Table 3. Band gap of some solids
Material	Eg (eV)
Pr3WO6Cl3	3.34
CsTl0.84Cl3	2.5